| Material | E_g (eV) |
|---|---|
| Bi0.5Y0.5VO4 | 2.7 |
| C18H42Bi2I9N3 | 2.02 |